| Crystal | Band gap (eV) |
|---|---|
| Ta2PdSe6 | 0 |
| Ag2Ta4O11 | 3.9 |
| TaGe1.5Si0.5 | 0 |
| TaGe2 | 0 |